MnF2 (P42/mnm, along c): g factor along the c axis of a dilute Fe2+ impurity on the Mn site of antiferromagnetic MnF2 (0.04 mol% FeF2), from the linear splitting of its localized magnon line in fields up to 45 kG parallel to c; the spin-only value is 2 by measurement -> value 2.3 1
In (I4/mmm, powder, 78 K): axial ratio c/a of the face-centred tetragonal cell (1 for fcc) at 78 K, in In with 3.002 at.% Sn by measurement -> value 1.0938 1
PbS (Fm-3m, powder, alpha, rock salt (B1)): b' from Birch-Murnaghan EOS fit by measurement -> value 4.3 1
MgCl2 (R-3m): ESR g factor (±0.0009) of the paramagnetic trapped-electron centre in γ-irradiated MgCl2, taken to be the F centre (a Cl vacancy holding one electron); a single broad line 50 G wide by measurement -> value 2.0009 1
VC (Fm-3m): Pressure derivative of the bulk modulus, K' = dK/dP (positive: stiffens under compression), of carbon-deficient VC0.85, from a Birch-Murnaghan fit (K0 = 258 ± 11 GPa) to cell volumes under quasi-hydrostatic compression up to 53 GPa; uncertainty ±0.6 by measurement -> value 4.5 1
RbBr (Fm-3m): Static dielectric constant of rocksalt RbBr just before the change to the CsCl-type structure, at the transition pressure of 4600 kg/cm2 (about 0.45 GPa); the CsCl-type phase has 6.5 at the same pressure by measurement -> value 4.65 1
BeSe (F-43m): Volume of zinc-blende BeSe, as a fraction of its zero-pressure volume (Vt/V0), at which it changes to the NiAs structure (P63/mmc) under compression by measurement -> value 0.715 1
Te2Pd (P-3m1, polycrystal, 295 K): Fractional coordinate z of Te at (1/3, 2/3, z), with the metal at the origin, in PdTe2 with 15% of the Pd replaced by Au, at ambient pressure and room temperature by measurement -> value 0.2718 1
Re (P63/mmc): Mode Grüneisen parameter, -dln(frequency)/dln(volume), of the E2g Raman phonon of Re (119 cm-1) in the zero-pressure limit, under quasi-hydrostatic pressure rather than uniaxial stress; positive means that the mode stiffens on compression by measurement -> value 2.16 1
Te2Pd (P-3m1): Axial ratio c/a of PdTe2 under a pressure of 27 GPa, down from 1.27 at ambient pressure by measurement -> value 1.24 1
NaCl (Fm-3m): Fractional rise of the melting point per unit fractional volume compression under pressure: Kraut-Kennedy coefficient C in Tm/T0 = 1 + C (V0 - V)/V0, with T0 = 1073.6 K and V from the 300 K equation of state (positive means melting point rises; above 14 GPa the measured points fall below this line) by measurement -> value 4.37 1
CaMnO3 (Pnma, powder, orthorhombic perovskite): K' from third-order Birch-Murnaghan fit by measurement -> value 4.8 1
WSe2 (P63/mmc, monolayer, 300 K): ratio of strain-induced shifts of indirect (Q-K) to direct (K-K) exciton energy, from fit to PL by measurement -> value -0.32 1
Ce2O3 (P-3m1, powder, hexagonal A-type, 300 K): B0', Vinet fit, quasi-hydrostatic by measurement -> value 5.2 1
MnF2 (P42/mnm): g factor of an isolated Ni2+ impurity (spin 1) on a Mn site in antiferromagnetic MnF2, from the differences in Zeeman splitting between states with 0, 1 and 2 spin deviations on the Ni; found to be essentially this ionic Ni2+ value; dilute limit by measurement -> value 2.33 1
PrMnO3 (Pnma, powder, orthorhombic perovskite, 300 K): B0' at room pressure, Murnaghan fit by measurement -> value 4.5 1
Ti2SnC (P63/mmc, powder, 211 MAX phase, hexagonal, 300 K): K'o, Birch-Murnaghan fit by measurement -> value 3.9 1
SiO2 (P42/mnm): Ordinary-ray refractive index at the sodium D line of SiO2 in the alpha-quartz structure (P3221 or its mirror image), lower than that of rutile-type stishovite. This is the index itself, not a difference; the extraordinary-ray index is 1.553 by measurement -> value 1.544 1
RuO2 (P42/mnm, powder): Average oxygen fractional coordinate x (site 4f: x, x, 0) in rutile RuO2 with 15% of the Ru replaced by Co; undoped RuO2 has 0.30490 in the same study by measurement -> value 0.30251 1
GeRh (Pnma, polycrystal, the setting): Fractional coordinate u of Rh on site 4a (u,u,u) in RhGe after the change from Pnma to the B20 (P2_13) structure, at room temperature and ambient pressure, in the setting where Ge has u near 0.83 by measurement -> value 0.12809 1
GaSb (F-43m, 298 K): Hydrostatic pressure derivative dc11/dP of the adiabatic elastic constant c11 of zinc-blende GaSb, to 2 kbar at 25 degC; positive means stiffening under compression by measurement -> value 4.96 1
Fe (Im-3m): Volume size factor of Cu dissolved in bcc Fe, (1/V) dV/dx with V the mean atomic volume and x the Cu atomic fraction, in the dilute limit at room temperature (positive: the lattice expands, by 0.1753% in volume per at.% Cu) by measurement -> value 0.1753 1
LaScO3 (Pnma, powder, 295 K): Orthorhombic strain s = 2(b - a)/(a + b), Pbnm axes, with all the La replaced by Y (up from 0.019 in LaScO3) by measurement -> value 0.051 1
Au (Fm-3m, 295 K): Pressure derivative of the isothermal bulk modulus of fcc gold at zero pressure, K0' = dK/dP (positive: it stiffens as it is compressed), from its room-temperature compression curve to 70 GPa; uncertainty ±0.8 by measurement -> value 5.5 1
ZnCu2SnSe4 (I-4, powder): Change in the tetragonal ratio c/2a of kesterite Cu2Zn(Sn1-xGex)Se4 as x goes from 0 to 1 (all Sn replaced by Ge), linear in x; negative means c/2a falls by measurement -> value -0.013 1
C22H14 (P-1, powder): Pressure derivative B0' = dB/dP of the bulk modulus of pentacene, from a Murnaghan fit to the unit-cell volume measured from 0 to 9 GPa hydrostatic pressure (positive means stiffening on compression; uncertainty 0.5; B0 = 9.6 GPa) by measurement -> value 6.4 1
LaScO3 (Pnma, powder, 295 K): Orthorhombic strain s = 2(b - a)/(a + b), Pbnm axes, with 20% of the La replaced by Y (up from 0.019 in LaScO3) by measurement -> value 0.025 1
MgO (Fm-3m, nanostructure, 77 K): Average isotropic effective g-factor of the ground doublet (effective spin 1/2) of high-spin Co2+ on octahedral Mg sites in MgO with 1 at% Co, at 77 K by measurement -> value 4.25 1
ReRuCoFe (P63/mmc, hcp solid solution): B0' from third-order Birch-Murnaghan fit by measurement -> value 3.8 1
FeSb3 (Im-3, powder, skutterudite (CoAs3 type)): B0' from equation of state fit by measurement -> value 5.3 1
ZrGeO4 (I41/a, powder): Pressure derivative of the isothermal bulk modulus, dB/dP (positive means stiffening under compression), from an equation-of-state fit to X-ray volumes of the scheelite phase up to 20.7 GPa, with B0 = 238 GPa by measurement -> value 4.5 1
BeO (P63mc): Mode Grüneisen parameter, -dln(frequency)/dln(volume), of the low-frequency bond-bending E2 phonon under pressure (positive means that the mode stiffens on compression) by measurement -> value 0.04 1